Table 3. Band gap of some solids
Material	E_g (eV)
Al(FeB)₂	0
Fe₂B₂O₅	3.6